InF₃
Band gap: 8.2 eV

LaS0.108Se0.892F
Band gap: 2.23 eV

SmSF
Band gap: 2.53 eV

CF0.5
Band gap: 2.2 eV